Consider NaScTe2, which has a band gap of approximately 1.2 eV.

ScTlS2 is known to have a band gap of around 1.51 eV.

PdSc is metallic, so its band gap is 0 eV.

For Ba3Sc2Ag2Se2O5, $E_g$ = 2.58 eV.

ScPd2Sn is a metal ($E_g$ = 0 eV).

With a band gap of 2.95 eV, Sr2ScO3CuSe is a semiconductor.